compound & method & band gap [eV] \\
\hline
BiBrO (P4/nmm, nanostructure, 34 nm, UV-vis diffuse reflectance) & experiment & 2.68 \\
GaSb (P63mc, nanostructure, monochromated valence EELS onset) & experiment & 0.84 \\
SiC (R3m, 24-layer polytype, optical) & experiment & 2.73 \\
CdSe (F-43m, film, spectroscopic ellipsometry, 295 K) & experiment & 1.74 \\
NaBiO3 (R-3) & experiment & 2.6 \\
Zn0.98Na0.02O (P63mc, film, optical transmission) & experiment & 3.23 \\
Cu2CdSiS4 (Pmn21, powder, UV/Vis/NIR diffuse reflectance) & experiment & 2.52 \\
Yb(MgBi)2 (P-3m1, powder, thermal gap from Arrhenius fit of intrinsic resistivity (fit range above room temperature)) & experiment & 0.3 \\
InSb (F-43m, zinc blende, literature experimental data extrapolated to 0 K, 0 K) & experiment & 0.23 \\
Sr2MgMoO6 (I4/m, powder, diffuse reflectance) & experiment & 2.7 \\
CdCu2SnSe4 (I-42m) & experiment & 0.89 \\
RbTaN2 (Pbca, powder, diffuse reflectance) & experiment & 2.5 \\
Bi2O3 (P-421c, nanostructure, optical absorption) & experiment & 2.27 \\
Mo0.7W0.3S2 (P63/mmc, 1 layer, STS, 87 K) & experiment & 2.5 \\
Fe2O3 (R-3c, nanostructure, alpha, rhombohedral, UV-vis spectroscopy) & experiment & 2.31 \\
Sb2Se3 (Pnma, film, orthorhombic Sb2Se3, quoted from earlier report) & experiment & 1.15 \\
Zn3P2 (P42/nmc, film, tetragonal alpha-Zn3P2, photoluminescence) & experiment & 1.52 \\
Ga2O3 (C2/m, ceramic, monoclinic beta, UV-vis absorption) & experiment & 4.56 \\
BaZrO3 (Pm-3m, cubic perovskite, UV-visible transmittance) & experiment & 4.76 \\
RbI (Fm-3m, film, rocksalt, UV transmission (optical density)) & experiment & 6.02 \\
Cu4TiSe4 (F-43c, film, cubic, sulvanite-related 2x2x2 superstructure, spectroscopic ellipsometry) & experiment & 1.15 \\
SnSe0.97I0.03 (Pnma, doped, orthorhombic Pnma layered, diffuse reflectance, 300 K) & experiment & 0.91 \\
CaPd3O4 (Pm-3n, NaPt3O4-type, optical spectroscopy) & experiment & 0.12 \\
EuFeO3 (Pnma, nanostructure, diffuse reflectance) & experiment & 2.31 \\